Gap
- Ag₂CdSiS₄: 2.56 eV
- Ag₂In₂SiSe₆: 1.68 eV
- AgTlSe₂: 0.72 eV
- AgPbSbS₃: 1.5 eV
- ErAgGe: 0 eV
- AgGa0.5In0.5Se2: 1.4 eV
- Ag₂Nb₄O₁₁: 3.1 eV
- CsAgSe₄: 1.63 eV
- AgSb0.3Bi2.7S5: 0.6 eV
- KAg₂PS₄: 2.92 eV